Experimental results

| formula | value [Ta atoms per formula unit], experimental |
|---|---|
| BaSnO3 (Pm-3m, polycrystal): Solubility limit of Ta on the Sn site (not the Ba site) of BaSnO3: the nominal x in BaSn1-xTaxO3-δ at which the cubic lattice parameter, having risen almost linearly with x, stops changing (x tried in steps of 0.05 up to 0.20; Ba2SnO4 appears beyond the limit) | 0.15 |